Measured properties

TiSi2 (Cmcm, film): Mean Zr-Si bond length over the ten Si neighbours of a Zr atom in C49 TiSi2 with 20% of the Ti replaced by Zr (±0.01 Å); shorter than the 2.80 Å measured in a pure ZrSi2 film by measurement -> value 2.74 A
BaTiO3 (Pm-3m, film, 48 nm): Out-of-plane cell length of the BaTiO3 layers in a (001) (BaTiO3)6/(SrTiO3)6 superlattice coherent with SrTiO3, taken from X-ray peaks with the SrTiO3 layers assumed to keep their bulk spacing; slowest growth (0.07 A/pulse, likely fewest defects), 3.7% above c of bulk tetragonal BaTiO3 by measurement -> value 4.188 A
LiZn (Fd-3m): Spread (largest minus smallest, unsigned) of the cubic lattice constant among the alloys measured across the continuous NaTl-type Li(Zn,Ga) solid solution between LiZn and LiGa. Replacing Zn by Ga leaves a almost unchanged, between 6.2101 and 6.2144 A, with no clear trend in composition by measurement -> value 0.0043 A
Na (Im-3m, 300 K): Distance by which each Na atom is displaced from its ideal bcc site, along a body diagonal, in the I-43d (cI16) phase at 108 GPa and 300 K (16c site x = 0.044; x = 0 is bcc) by measurement -> value 0.42 A
LiNbO3 (R3c): Hexagonal lattice constant c of LiNbO3 grown from a congruent melt with 0.0079 wt% B in the charge (only 3.2-3.6e-4 wt% B enters the crystal); smaller than the 13.8631 A of undoped congruent LiNbO3, which the authors ascribe to a higher Li/Nb ratio, not to B on Li sites by measurement -> value 13.856 A
GaCuSe2 (I-42d): Lattice constant a reached by bulk Cu1-xAgxGaSe2 as Ag replaces Cu, rising from 5.62 A, over a series spanning x = 0 to 0.38 (only the ends of the range of a are stated; Ag-bearing samples could hold a little AgI or Cu1.8Se, so x in the lattice is uncertain) by measurement -> value 5.7 A
Ba(AsPd)2 (P4/mmm, 295 K): Lattice constant a at room temperature of the I4/mmm (ThCr2Si2-type, two formula units per cell) polymorph of BaPd2As2, the alternative to the P4/mmm form; the value itself, not a difference by measurement -> value 4.489 A
Nb3Sn (Pm-3n, polycrystal): Distance from a Ta dopant on the Nb site to its 8 Nb neighbours in adjacent chains, in Nb3Sn with 2.37 at.% Ta and 25.2 at.% Sn (that Nb-Nb distance in undoped Nb3Sn by the same method: 3.241 Å) by measurement -> value 3.24 A
CaIrO3 (Cmcm, powder): Lattice constant c (Cmcm) under 2.17 GPa at room temperature, down from 7.3021 Å at zero pressure by measurement -> value 7.2805 A
Ni (Fm-3m, film, 77 K): Out-of-plane lattice parameter (±0.04 Å) of fcc Ni under 2.6% tensile biaxial strain in the (001) plane, not the (111) plane: with the in-plane parameter stretched to 3.61 Å, the perpendicular one contracts from the unstrained 3.52 Å to this value by measurement -> value 3.46 A
CdP2 (P43212): Lattice constant a of the orthorhombic Pna21 polymorph (alpha-CdP2, four formula units per cell), the value itself and not a change from the tetragonal form by measurement -> value 9.9 A
BaO2 (I4/mmm, powder, 300 K): Lattice constant c of the high-pressure Cmmm phase of BaO2 (Z=2, O-O dumbbells along a), formed from I4/mmm, measured at 49.4 GPa and room temperature by measurement -> value 3.0424 A
B (R-3m, 293 K): Hexagonal lattice constant c of alpha-boron under a hydrostatic pressure of 10.8 GPa at 293 K, down from 12.5658 A at ambient pressure by measurement -> value 12.397 A
TaSe2 (P63/mmc, 40 K): Lattice constant c of 2H-TaSe2 at 40 K under 15.3 GPa of hydrostatic pressure (down from 12.574 A at 0.3 GPa, same temperature) by measurement -> value 11.383 A
GaN (P63mc, film): Mean Fe-N nearest-neighbour bond length around dilute Fe on the Ga site in wurtzite GaN (about 1e20 Fe per cm3; +/-0.01 A) by measurement -> value 1.99 A
Ca2N (R-3m, powder, 295 K): Lattice constant c (hexagonal axes, across the layers) of layered R-3m Ca2N compressed to 4.1 GPa at room temperature; c is about twice as compressible as a by measurement -> value 18.114 A
AgI (P63mc, powder): Ag-I bond length in zinc blende (gamma) AgI, from its cubic lattice constant; slightly shorter than the 2.814 A that the same source gives for wurtzite (beta) AgI by measurement -> value 2.808 A
Nb3Sn (Pm-3n, polycrystal): Distance from a Ti dopant on the Nb site to its 2 nearest Nb neighbours along the chain, in Nb3Sn with 1.31 at.% Ti and 23.1 at.% Sn (Nb-Nb in undoped Nb3Sn by the same method: 2.645 Å) by measurement -> value 2.66 A
WO3 (P21/c, nanostructure, P21/n setting): Lattice constant c, in the P21/n setting, of monoclinic WO3 with nominal 2 mol% Zn (7.68 A undoped) by measurement -> value 7.72 A
FeSi (Pm-3m, film, 16.5 nm, (001) face): Out-of-plane (001) lattice spacing of a 165 A CsCl-type FeSi layer under in-plane tension between epitaxial Fe layers; it falls as the layer is thinned to 50 A, and is 2.77 A in fully relaxed films by measurement -> value 2.763 A
Zr (P63/mmc, polycrystal, 298 K): Lattice constant a of hcp Zr compressed to 3.10 GPa at 298 K, down from 3.233 A at zero pressure by measurement -> value 3.196 A
FeSe2 (Pnnm): Lattice constant b (Pnnm) under 24.4 GPa at room temperature (5.787 A at ambient pressure) by measurement -> value 5.524 A
InTe (I4/mcm, powder, 80 K): Distance from Ga to the two metal atoms of its own chain along c (second shell, uncertainty 0.028 A) in In0.8Ga0.2Te at 80 K; Ga sits on the tetrahedral In(1) site, not the 10-fold In(2) site by measurement -> value 3.497 A
TaSe2 (R3m, 4-layer polytype): Lattice constant c of the four-layer trigonal-prismatic 4Hc polytype of TaSe2 (P63mc), the stacking that replaces 3R (R3m); the value itself for four layers (6.383 A per layer), not a difference by measurement -> value 25.532 A